| Crystal | Band gap (eV) |
|---|---|
| Cu1.85Zn0.66Cd0.44SnS4.1 | 1.41 |
| Pb0.8Sn0.2S | 1.22 |
| Li4CdSn2S7 | 2.59 |
| OsSbS | 1.2 |
| Pb3.0SBr2.6I1.5 | 2.33 |
| Cs2Sn2S6 | 2.44 |
| CsCuTeS3 | 2.15 |
| NaMo6S8 | 0 |
| Na6ZnS4 | 3.47 |
| Na8Eu2(Ge2S6)2 | 2.15 |